The accepted value for the band gap of Al2Ru is about 0.3 eV. Ru2Si3 (orthorhombic) is characterized by a band gap of around 1.08 eV.